Co₂O₃ is characterized by a gap of approximately 1.8 eV.

MnFeCoGe has no gap: it is a metal.

YCo₂ is metallic, so its gap is 0 eV.

How wide is the gap in CoC₂(SN)₂? It's around 3.2 eV.

For Li₂CoSn₃S₈, the gap is around 1.36 eV.

The gap of Co is 0 eV, as it is metallic.